Table 9. Band gap of some solids
Material	E_g (eV)
NdFeO3	2.06
LaBiFe2O6	2.17